Task: give the experimental result for Ni23B6 (Fm-3m).
Answer: unit cell a = 10.761 Å, 10.74 Å³ per atom

Q: What unit cell has been measured for LiCrSe2 (P-3m1, powder, 300 K)?
A: a = 3.654 Å, c = 6.289 Å.

Task: give the experimental result for Cr2O3 (R-3c).
Answer: unit cell a = 4.96 Å, c = 13.589 Å, 9.65 Å³ per atom

Task: give the experimental result for NaAlSi2O6 (C2/c, 222 K).
Answer: unit cell 10.04 Å³ per atom

Q: What unit cell has been measured for GeSe (R3m, powder)?
A: c = 10.01 Å.

Q: What unit cell has been measured for Zr2SN2 (P63/mmc, powder)?
A: a = 3.602 Å, c = 12.817 Å.

Task: give the experimental result for C14H6F3N2OS2 (C2/c, 93 K).
Answer: unit cell 11.68 Å³ per atom

Task: give the experimental result for La (Fm-3m, powder).
Answer: unit cell a = 5.304 Å

Task: give the experimental result for ZrCu (Pm-3m).
Answer: unit cell a = 3.256 Å

Task: give the experimental result for BiSeClO3 (P212121, 295 K).
Answer: unit cell a = 6.353 Å, b = 7.978 Å, c = 8.651 Å

Task: give the experimental result for Sr4Al6WO16 (I-43m).
Answer: unit cell a = 9.42 Å, 15.48 Å³ per atom

Q: What unit cell has been measured for Ce3Ge6Pd20 (Fm-3m)?
A: a = 12.445 Å, 16.62 Å³ per atom.

Q: What unit cell has been measured for TbMnSi (Pnma)?
A: a = 6.992 Å, b = 4.086 Å, c = 7.974 Å, 18.98 Å³ per atom.

Task: give the experimental result for Y1.938Eu0.002Zr0.06O3 (Ia-3, doped, cubic bixbyite).
Answer: unit cell a = 10.59 Å

Task: give the experimental result for GdWClO4 (C2/m).
Answer: unit cell a = 10.322 Å

Q: What unit cell has been measured for Na2ScCuF7 (Pnma)?
A: a = 10.534 Å, b = 7.26 Å, c = 7.658 Å, 13.31 Å³ per atom.